Reported measurements

La0.6Li0.4Ti0.8Al0.2O3 (R-3c, rhombohedral perovskite, hexagonal setting, 300 K) was studied experimentally, and its unit cell equals a = 5.473 Å, c = 13.408 Å.
As measured, CuAsS (Pnma) is found to have a unit cell of a = 11.356 Å, b = 3.754 Å, c = 5.453 Å, 19.37 Å³ per atom.
As measured, V2Pb4O9 (Pnma) is found to have a unit cell of a = 22.728 Å, b = 11.535 Å, c = 7.435 Å, 16.24 Å³ per atom.
As measured, CdCu2GeS4 (Pmn21) is found to have a unit cell of a = 7.692 Å, b = 6.555 Å, c = 6.299 Å, 19.85 Å³ per atom.
Zn3Ni20B6 (Fm-3m) was studied experimentally, and its unit cell equals a = 10.555 Å, 10.14 Å³ per atom.
SnS (Pnma, film) was studied experimentally, and its unit cell equals a = 11.22 Å.
As measured, CuGaSeTe (I-42d, film) is found to have a unit cell of a = 5.836 Å, c = 11.447 Å.
Pd2.832Au0.216Sn0.952 (Pm-3m) was studied experimentally, and its unit cell equals a = 3.982 Å.
Ti4.65Zr0.35Sn3 (P63/mcm) was studied experimentally, and its unit cell equals a = 8.097 Å, c = 5.501 Å.
Co2MnSn (Fm-3m, L2_1 full Heusler) was studied experimentally, and its unit cell equals a = 6 Å.
As measured, EuTiTaO6 (Pnma) is found to have a unit cell of a = 10.969 Å, b = 7.42 Å, c = 5.291 Å.
As measured, H5C2N (P21/c, 293 K) is found to have a unit cell of 8.02 Å³ per atom.
La0.5Bi0.5Mn0.5Fe0.5O3.09 (Pnma, ceramic, orthorhombic perovskite, Pnma setting) was studied experimentally, and its unit cell equals a = 5.534 Å, b = 7.817 Å, c = 5.556 Å.
As measured, C3H9N3O3 (P-1, 120 K) is found to have a unit cell of a = 6.563 Å, b = 6.692 Å, c = 8.227 Å.
As measured, Eu3F4S2 (I4/mmm) is found to have a unit cell of a = 4.003 Å.
NaIrO3 (Cmcm, powder, post-perovskite (CaIrO3 type), Cmcm setting) was studied experimentally, and its unit cell equals a = 3.04 Å, b = 10.358 Å, c = 7.177 Å.
KAl2P2H8O12F (Pba2) was studied experimentally, and its unit cell equals a = 9.337 Å, b = 9.74 Å, c = 5.522 Å, 9.66 Å³ per atom.
TiRe (Pm-3m) was studied experimentally, and its unit cell equals a = 3.118 Å, 15.16 Å³ per atom.
As measured, NbO2 (I41/a) is found to have a unit cell of a = 13.71 Å, c = 5.985 Å, 11.72 Å³ per atom.
Li2O (Fm-3m) was studied experimentally, and its unit cell equals a = 4.623 Å, 8.23 Å³ per atom.
LaOs4Sb12 (Im-3, powder, filled skutterudite) was studied experimentally, and its unit cell equals a = 9.309 Å.
As measured, K2NaV5H10O19 (P-1, 293 K) is found to have a unit cell of 11.23 Å³ per atom.
As measured, Al2Fe3Si4 (Cmcm, 293 K) is found to have a unit cell of a = 3.669 Å, b = 12.385 Å, c = 10.147 Å, 12.81 Å³ per atom.
K2ZnF4 (I4/mmm) was studied experimentally, and its unit cell equals a = 4.058 Å, c = 13.109 Å, 15.42 Å³ per atom.
As measured, H3C3NO (P212121, 298 K) is found to have a unit cell of a = 3.865 Å, b = 6.69 Å, c = 24.92 Å, 10.07 Å³ per atom.
SrAgAs (P63/mmc, powder) was studied experimentally, and its unit cell equals a = 4.528 Å, c = 8.294 Å.
As measured, RbCSO3F3 (P21, 344 K) is found to have a unit cell of 16.87 Å³ per atom.
As measured, Sr0.37Ba0.63Sn5 (P6/mmm) is found to have a unit cell of a = 5.368 Å, c = 6.952 Å.
H7C4NO (Pbca, 294 K) was studied experimentally, and its unit cell equals a = 5.934 Å, b = 10.242 Å, c = 16.436 Å, 9.60 Å³ per atom.
As measured, KCdCO3F (P-6m2, powder, hexagonal KCaCO3F-type, 300 K) is found to have a unit cell of a = 5.129 Å, c = 4.428 Å.
Li2MnO3 (C2/m) was studied experimentally, and its unit cell equals 8.24 Å³ per atom.
As measured, VTe2 (C2/m) is found to have a unit cell of 24.47 Å³ per atom.